Ce7Ni3 is metallic, so its band gap is 0 eV. CeNi2Ge2 is a metal ($E_g$ = 0 eV). The band gap of La3Ni4P4O2 is 0 eV, as it is metallic. NiAs has no band gap: it is a metal. CuNi(CN)4's band gap is about 2.7 eV. Ni12P5 is a metallic conductor, and has no band gap.